| Compound | $E_g$ (eV) |
|---|---|
| Hg3AsS4Cl | 2.41 |
| HgS | 2.0 |